Band gap
- Nb3O7F: 3.39 eV
- Ba0.4Sr0.6Nb2O6: 3.35 eV